Table 5. Band-gap energy of some solids
Material	Eg (eV)
YbCuGe	0
Sr18Ge9O5S31	3.61
GeS	1.65
Ti3GeC2	0
Cr2Ge2Te6	0.6
IrGe	0